Laboratory data

- MoReRu (P63/mmc, hexagonal close-packed random alloy): unit cell (measured) a = 2.761 Å, c = 4.433 Å